Table 3. Bandgap of some solids
Material	E_g (eV)
Li2GeTeO6	4.65
Hf3Ge2	0
Ag6Ge10P12	0.76
Fe2Ge2Yb	0